RbCuZrS3
Band-gap energy: 1.44 eV

RbEuAsS3
Band-gap energy: 2.0 eV

NaYbS2
Band-gap energy: 2.7 eV

ZnYb2S4
Band-gap energy: 2.5 eV

PdSSe
Band-gap energy: 0.65 eV

Pb3P2S8
Band-gap energy: 2.4 eV

CsCuS6
Band-gap energy: 2.2 eV

ZnTm2S4
Band-gap energy: 3.6 eV

manganese phosphorus trisulfide (MnPS3)
Band-gap energy: 3.0 eV

Ba2SnS3F2
Band-gap energy: 3.21 eV